CuGaS1.5Se0.5 has a 2.29 eV band gap. The conduction band of Cu₃BiS₃ lies about 1.2 eV above its valence band. What is the band gap of Na₄SnS₄? It is about 3.25 eV. Zn₂In₂S₅ is a semiconductor. Its band gap is 2.62 eV. Cd₂Hg₂Br₂S₂ is characterized by a band gap of about 2.41 eV. CuGaS0.5Se1.5 is a semiconductor with a band gap of around 1.87 eV.